Ti70Nb30 has a band gap of 0 eV. It is a metal. With a band gap of around 3.32 eV, Ti0.99Sn0.01O2 is a wide-gap material.